Values from experiment

composition & method & unit cell \\
\hline
Fe1.902Si0.924Ni0.075P0.085Cr0.010Co0.003 (Pm-3m) & experiment & a = 2.831 Å \\
BaCN2 (I4/mcm, tetragonal, 302 K) & experiment & a = 6.025 Å, c = 7.192 Å \\